Cu0.645Ga0.615Ge0.38S2 is a semiconductor. Its band gap is around 2.28 eV.

Ga1.04In0.96P2 is a semiconductor. Its band gap is around 1.9 eV.

The band gap of GaAs (1.42 eV) is narrower than that of PbGa₄S₇ (3.08 eV).

How wide is the band gap in BaGa₂GeS₆? It's 3.26 eV.

Sr₂GaNbO₆ is a wide-gap material with a band gap of 3.8 eV.

Ni₃Ga is a metallic conductor, and has no band gap.

The band gap in GaSb amounts to approximately 0.7 eV.

Consider PbGa₂GeS₆, which has a band gap of approximately 2.37 eV.

The valence and conduction bands of (Al0.17Ga0.83)2O3 are separated by 4.98 eV.